Measured properties

CdGeAs2 (I-42d, at 11000 nm, in the basal plane) by measurement -> refractive index 3.5031
AgCl (Fm-3m, at 1500 nm, 297 K) by measurement -> refractive index 2.0105
ZnGeP2 (I-42d, at 2000 nm, in the basal plane) by measurement -> refractive index 3.149
N2H8SO4 (Pnma, powder, at 589 nm, least principal value) by measurement -> refractive index 1.52
Sb2Se3 (Pnma, film, at 1550 nm, greatest principal value) by measurement -> refractive index 4.59
Tl2SiF6 (Fm-3m, powder, at 589 nm) by measurement -> refractive index 1.546
K2SO4 (Pnma, powder, at 589 nm, greatest principal value) by measurement -> refractive index 1.498
CeO2 (Fm-3m, film, at 800 nm, fluorite) by measurement -> refractive index 2.25